Ca2.5Sr0.5Ti2O7
Band gap: 3.9 eV

SrTb2S4
Band gap: 2.88 eV

Sr2CaTeO6
Band gap: 3.75 eV

Ba0.75Sr1.25ZnWO6
Band gap: 3.58 eV

SrPtGe3
Band gap: 0 eV

SrS
Band gap: 4.1 eV

Sr3Ge2O4Se3
Band gap: 2.96 eV

Sr3Fe2Cl2O5
Band gap: 2.2 eV

CuTa2O6
Band gap: 2.4 eV

SrCaTa2(NO2)2
Band gap: 2.35 eV